LaFS0.11Se0.89 is known to have a band gap of approximately 2.23 eV.

Gd2S3 is characterized by a band gap of 2.55 eV.